The accepted value for the band gap of SrNb2V2O11 is about 2.01 eV.

What is the band gap of SrPt2As2? It has none, as it is a metal.